For SrSn0.8Al0.2O3, the energy gap is approximately 4.0 eV.

RbH3(SeO3)2 exhibits an energy gap of 4.84 eV.

DyOCl is an insulator whose energy gap is around 5.72 eV.

MoH2Te2O8 is a wide-gap material. Its energy gap is 3.39 eV.

How wide is the energy gap in Sr2GaO3CuSe? It's approximately 1.86 eV.

The energy gap of Zn3Pb3TeP2O14 is around 4.9 eV.

For Eu4O4Se3, the energy gap is 1.26 eV.

How wide is the energy gap in Ga1.2In0.8O3? It's about 3.82 eV.

What is the energy gap of CsGeB3O7? It is approximately 5.76 eV.

LuPO4 exhibits an energy gap of 8.27 eV.